Forbidden gap
- Sc5Si3: 0 eV
- Ce6Si4S17: 2.56 eV
- YbPd2Si2: 0 eV
- SrSi6N8: 3.6 eV
- BaSi2O2N2: 6.6 eV
- calcium disilicide (CaSi2): 0 eV